E_g(Li2MnSnSe4) = 2.03 eV.

Sm2Mn3Sb4S12 exhibits a band gap of approximately 1.5 eV.

Pr0.5Sr0.5MnO3 has a 0.3 eV band gap.

LaOMnAs (E_g = 1.07 eV) is a semiconductor.